formula, source, unit cell
"H5C5NO (P41212, 295 K)", measured, "a = 5.661 Å, c = 13.625 Å, 9.10 Å³ per atom"
"BH18C25NO3 (P21, 298 K)", measured, 10.23 Å³ per atom
"BaRu4Sb12 (Im-3, powder)", measured, a = 9.315 Å
ZnP2H12C6O14 (P-1), measured, 9.52 Å³ per atom
"BaOs4Sb12 (Im-3, powder)", measured, a = 9.335 Å
La2TeO2 (I4/mmm), measured, "a = 4.123 Å, c = 13.096 Å"
S (Pnnm), measured, "a = 4.725 Å, b = 9.104 Å, c = 14.532 Å, 26.05 Å³ per atom"
Cs4U2V2O13 (Pmmn), measured, "a = 8.483 Å, b = 13.426 Å, c = 7.137 Å, 19.35 Å³ per atom"
"BaVS3 (Cm, powder, monoclinic superstructure, Im setting, 5 K)", measured, "a = 11.456 Å, b = 6.764 Å, c = 11.188 Å"
Sc0.05Ga0.95N (P63mc), measured, c = 5.19 Å
BeH2 (Ibam), measured, "a = 4.16 Å, b = 9.082 Å, c = 7.707 Å, 8.09 Å³ per atom"
"CeY (R-3m, 9-layer polytype)", measured, "a = 3.652 Å, c = 26.355 Å"
YbMgCu4 (F-43m), measured, a = 7.194 Å
CaCO3 (C2), measured, 12.37 Å³ per atom
YFe2 (Fd-3m), measured, a = 7.363 Å
"BaGe6 (Cmcm, 293 K)", measured, "a = 4.769 Å, b = 10.777 Å, c = 12.385 Å, 22.73 Å³ per atom"
AlSbI6 (C2/m), measured, 43.04 Å³ per atom
"ZnC2S2(OF)6 (R-3, powder)", measured, "a = 4.979 Å, c = 31.317 Å"
CrO3 (Ama2), measured, "a = 5.743 Å, b = 8.557 Å, c = 4.789 Å, 14.71 Å³ per atom"
KTa0.81Nb0.19O3 (Pm-3m), measured, a = 3.989 Å
TlSb3As2S8 (Pna21), measured, "a = 38.746 Å, b = 8.816 Å, c = 7.989 Å, 24.37 Å³ per atom"
"C7HF6O5PW (P-1, 260 K)", measured, 15.52 Å³ per atom
"C4H4ON2S (P-1, 90 K)", measured, 10.68 Å³ per atom
"KC6O3N3H4S (P212121, 193 K)", measured, "a = 5.422 Å, b = 7.994 Å, c = 19.267 Å, 11.60 Å³ per atom"